Experimental results

- Mn2AlB2 (Cmmm, powder, 2 K): Net saturation moment at 2 K, averaged over Mn and Fe atoms, with 81% of the Mn replaced by Fe: value (measured) 1.12 muB per transition-metal atom